SrGa2Te4 exhibits a band gap of about 0.93 eV. Ga4B2O9 is characterized by a band gap of 4.46 eV.